What is the energy gap of vanadium aluminum carbide? It has none, as it is a metal.

Zn3V2TeO10 is a semiconductor whose energy gap is about 2.96 eV.

The conduction band of NaV2O5 lies 0.9 eV above its valence band.

Vanadium-gallium (V3Ga) is a metal (E_g = 0 eV).